Cs3Bi0.96Sb1.04Br9
Energy gap: 2.47 eV

CsCuCe₂S₆
Energy gap: 2.0 eV

CsBa₂Nb₃O₁₀
Energy gap: 3.25 eV

CsZnErTe₃
Energy gap: 2.12 eV

Cs₂AgTlCl₆
Energy gap: 1.96 eV

Cs3Bi2Br4.48Cl4.52
Energy gap: 2.78 eV